Table 8. Band-gap energy of some solids
Material	E_g (eV)
rhodium triiodide	1.2
RhGe₄	0
Ge₁₀Rh₄Y₅	0
Rh₃La₇	0
BaRh₂	0
AsRh	0
zinc rhodium oxide (ZnRh₂O₄)	2.2
B₂Ru₃Th	0
ruthenium tetraphosphide	0.38
CeRu₄As₁₂	0.1